Measured properties

Q: What electron–phonon coupling constant has been measured for NbC (Fm-3m, powder, rock salt, McMillan)?
A: 0.6.

Q: What electron–phonon coupling constant has been measured for TaSe2 (P63/mmc, McMillan)?
A: 0.37.

Q: What electron–phonon coupling constant has been measured for TaSe1.2Te0.8 (P-3m1, McMillan)?
A: 0.51.

Q: What electron–phonon coupling constant has been measured for YPd2Sn (Fm-3m, polycrystal, McMillan)?
A: 0.7.

Task: give the experimental result for Mo (Im-3m, McMillan).
Answer: electron–phonon coupling constant 0.41

Q: What electron–phonon coupling constant has been measured for SrAl0.6Ga0.4Ge (P-6m2, McMillan)?
A: 0.59.

Q: What electron–phonon coupling constant has been measured for LaRu4P12 (Im-3, McMillan)?
A: 0.57.

Q: What electron–phonon coupling constant has been measured for BaPt4Ge12 (Im-3, polycrystal, McMillan)?
A: 0.69.

Task: give the experimental result for Zr3Ir (I-42m, polycrystal, McMillan).
Answer: electron–phonon coupling constant 0.56

Q: What electron–phonon coupling constant has been measured for Pb (Fm-3m, McMillan)?
A: 1.12.

Q: What electron–phonon coupling constant has been measured for Ta0.25Mo0.75B2 (P6/mmm, McMillan)?
A: 0.485.

Q: What electron–phonon coupling constant has been measured for HfTa (Im-3m, McMillan)?
A: 0.91.

Q: What electron–phonon coupling constant has been measured for ZrRe2 (P63/mmc, hexagonal C14 Laves (MgZn2-type), McMillan)?
A: 0.69.

Task: give the experimental result for HfPd2Al (Fm-3m, polycrystal, McMillan).
Answer: electron–phonon coupling constant 0.68

Q: What electron–phonon coupling constant has been measured for Au0.15Pd0.85Te2 (P-3m1, McMillan)?
A: 0.53.

Q: What electron–phonon coupling constant has been measured for Ti0.8Ta0.2Se2 (P-3m1, McMillan)?
A: 0.61.

Task: give the experimental result for NbReSi (P-62m, hexagonal ZrNiAl-type, McMillan).
Answer: electron–phonon coupling constant 0.66

Q: What electron–phonon coupling constant has been measured for Ag5(PbO3)2 (P-31m, McMillan)?
A: 0.288.

Q: What electron–phonon coupling constant has been measured for In2Bi (P63/mmc, tunnelling)?
A: 1.4.

Task: give the experimental result for LiPd2Ge (Fm-3m, ceramic, Heusler L21, McMillan).
Answer: electron–phonon coupling constant 0.53

Task: give the experimental result for Re0.35Mo0.65 (Im-3m, McMillan).
Answer: electron–phonon coupling constant 0.79

Task: give the experimental result for TaPbS2 (P63/mmc, McMillan).
Answer: electron–phonon coupling constant 0.69

Q: What electron–phonon coupling constant has been measured for MoTe1.6Se0.4 (P21/m, McMillan)?
A: 0.52.

Q: What electron–phonon coupling constant has been measured for CuRh2Se4 (Fd-3m, ceramic, cubic spinel, McMillan)?
A: 0.64.